Gap
- C18H42Bi2I9N3: 2.02 eV
- CuBiSCl2: 1.44 eV
- PbBi2Te4: 0.2 eV
- KBiFe2O5: 1.6 eV
- BiGdO3: 2.25 eV
- KBiSe2 (alloy): 0.84 eV